VO2 (P42/mnm, film): Insulator-to-metal (monoclinic to rutile) transition temperature on heating of an undoped VO2 film, the reference for a Cr-doped series (55.3 deg C on cooling) | experimental | value 58.6 deg C